By experiment, one obtains for Ca3Ru2O7 (Cmc21, orthorhombic bilayer Ruddlesden-Popper, Bb2_1m setting, Bb2_1m setting, 295 K) a unit cell of a = 5.382 Å, b = 5.525 Å, c = 19.595 Å.
By experiment, one obtains for C6H3ONCl4 (P-1, 100 K) a unit cell of 15.22 Å³ per atom.
By experiment, one obtains for Y2Mn2O7 (Fd-3m, powder) a unit cell of a = 9.901 Å.
Measurements on NbAu2 (P6/mmm) yield a unit cell of a = 4.61 Å, c = 2.72 Å, 16.69 Å³ per atom.
Measurements on C7H5BrClNO2 (P1, 298 K) yield a unit cell of 12.95 Å³ per atom.
Measurements on PrRh6Ge4 (P-6m2) yield a unit cell of a = 7.145 Å.
Measurements on Ca(Co0.65Ir0.35)1.90As2 (I4/mmm, collapsed-tetragonal ThCr2Si2 type, 300 K) yield a unit cell of a = 4.029 Å, c = 10.326 Å.
Measurements on Fe2CuS3 (Pnma) yield a unit cell of a = 6.22 Å, b = 11.1 Å, c = 6.46 Å, 18.58 Å³ per atom.
Measurements on CuPd (Pm-3m, polycrystal) yield a unit cell of a = 2.978 Å.
Measurements on MoO3 (P21/m) yield a unit cell of a = 3.954 Å, b = 3.687 Å, c = 7.095 Å.
Measurements on BaYFeCuO5 (P4mm, powder) yield a unit cell of a = 3.871 Å, c = 7.663 Å.
Measurements on Zn0.88Cu0.12Te (F-43m, film) yield a unit cell of a = 6.101 Å.
By experiment, one obtains for YbAl3C3 (P63/mmc) a unit cell of c = 17.113 Å.
By experiment, one obtains for Ca2NbCrO6 (P21/c, powder) a unit cell of a = 5.42 Å, b = 5.491 Å.
Measurements on PbO (Pbcm) yield a unit cell of a = 4.998 Å, b = 5.61 Å, c = 44.861 Å, 19.65 Å³ per atom.
By experiment, one obtains for VPPbO6 (Pnma, 293 K) a unit cell of a = 9.714 Å, b = 13.824 Å, c = 11.003 Å, 13.68 Å³ per atom.